It takes 2.11 eV to lift an electron across the band gap of Cu0.735Ga0.71Ge0.285S2. The band gap in Cu2Ga2.4ZnS5.6 amounts to around 2.3 eV.